Table 6. Band gap of some solids
Material	Eg (eV)
Pb3Ca	0
Ca5Ga2Sb6	0.43
Ca(ZnSb)2	0.26
potassium calcium fluoride	10.86
calcium thiogallate	4.2
CaFeSeO (Pnma)	1.83